Co₃Th₇ is a metal (Eg = 0 eV). Y₃Co has no bandgap: it is a metal. The bandgap of Co₃Si is 0 eV, as it is metallic. For magnesium cobalt hydride, the bandgap is 2.0 eV. Cobalt diarsenide (CoAs₂) is characterized by a bandgap of about 0.35 eV. What is the bandgap of CoGa₃? It has none, as it is a metal. LaCoGe₃ has no bandgap: it is a metal. It takes 0.22 eV to lift an electron across the bandgap of Hf₃Co(CuS₄)₂. Cobalt triantimonide possesses a bandgap of around 0.23 eV. The conduction band of cobalt phosphosulfide (CoPS) lies about 0.4 eV above its valence band.